It takes 1.95 eV to lift an electron across the gap of RbCuTeS3. Another example is RbNdTa2O7, with a gap of approximately 4.54 eV. The valence and conduction bands of RbGeBr3 are separated by around 2.74 eV. RbCu2VS4 exhibits a gap of about 1.45 eV. RbSc(SeO3)2 possesses a gap of about 4.9 eV. PuBe13 has a gap of 0 eV. It is a metal.